Laboratory data

As measured, AgCSN (C2/c, 298 K) is found to have a standard entropy of 131 J/(mol K). As measured, BiTeCl (P63mc, 298 K) is found to have a standard entropy of 144 J/(mol K). KO2 (I4/mmm, 298.15 K) was studied experimentally, and its standard entropy equals 117 J/(mol K). As measured, Bi2S3 (Pnma, 298.15 K) is found to have a standard entropy of 200 J/(mol K). As measured, Ga2O3 (C2/m, 298.15 K) is found to have a standard entropy of 85 J/(mol K). As measured, GeBi6Te10 (R-3m, polycrystal, 298 K) is found to have a standard entropy of 866 J/(mol K). U3O8 (Amm2, 298.15 K) was studied experimentally, and its standard entropy equals 283 J/(mol K). As measured, As4S4 (C2/c, 298.15 K) is found to have a standard entropy of 254 J/(mol K). As measured, Fe2O3 (R-3c, powder, 298.15 K) is found to have a standard entropy of 87 J/(mol K). Cr2NiO4 (I41/amd, polycrystal, 298.15 K) was studied experimentally, and its standard entropy equals 140 J/(mol K). As measured, InSe (R3m, 298.15 K) is found to have a standard entropy of 82 J/(mol K). BiSI (Pnma, powder, 298 K) was studied experimentally, and its standard entropy equals 139 J/(mol K). As measured, Na2SiO3 (Cmc21, 298.15 K) is found to have a standard entropy of 114 J/(mol K). As measured, LiBH4 (Pnma, orthorhombic room-temperature polymorph, 298.15 K) is found to have a standard entropy of 76 J/(mol K). Cu0.665Zn0.335 (Fm-3m, 298.15 K) was studied experimentally, and its standard entropy equals 36 J/(mol K). Cu0.856Zn0.144 (Fm-3m, 298.15 K) was studied experimentally, and its standard entropy equals 34 J/(mol K). TlCuS2 (I-42d, 298 K) was studied experimentally, and its standard entropy equals 173 J/(mol K). As measured, AlO(OH) (Cmcm, 298.15 K) is found to have a standard entropy of 37 J/(mol K). As measured, CaMoO4 (I41/a, 298.15 K) is found to have a standard entropy of 122 J/(mol K). As measured, CuF2 (P21/c, 298.15 K) is found to have a standard entropy of 77 J/(mol K). BaI2 (Pnma, 298.15 K) was studied experimentally, and its standard entropy equals 165 J/(mol K). NiSO4 (Cmcm, 298.15 K) was studied experimentally, and its standard entropy equals 104 J/(mol K). TiO2 (P42/mnm, 298.15 K) was studied experimentally, and its standard entropy equals 51 J/(mol K). As measured, Al2SiO4F2 (Pnma, topaz, 298.15 K) is found to have a standard entropy of 105 J/(mol K). Cd(HO)2 (P-3m1, powder, 298.15 K) was studied experimentally, and its standard entropy equals 96 J/(mol K). MnCO3 (R-3c, 298.15 K) was studied experimentally, and its standard entropy equals 98 J/(mol K). As measured, NiF2 (P42/mnm, 298.15 K) is found to have a standard entropy of 74 J/(mol K). AlHO2 (Cmc21, at 298.15 K, from heat capacity measurements) was studied experimentally, and its standard entropy equals 37 J/(mol K).